compound	value (experimental) [J/g]
Ag (P63/mmc): Heat released (positive = exothermic, per gram of alloy) when the metastable hcp phase decomposes on heating, at about 626 K, in melt-quenched Ag with 35 at.% Ge overall; the alloy also held fcc solid solution and free Ge	48.8
LiMn2O4 (Fd-3m, powder, tetragonal to cubic spinel transition): latent heat on heating, low-temperature tetragonal to cubic Fd-3m, peak at 27.8 C	5.7